Reported measurements

## MgB2 (P6/mmm, polycrystal): Decrease of the superconducting transition temperature of MgB2 per at.% of Mg replaced by Ru, up to about 1.5 at.% (a positive value means that Tc falls)
Measured results
value: 1 K per at.% Ru